| Compound | Eg (eV) |
|---|---|
| BaFMgBi | 0.9 |
| BaBi₂Nb₂O₉ | 3.3 |
| Bi₄Ti₃O₁₂ | 3.1 |
| EuCuBi | 0 |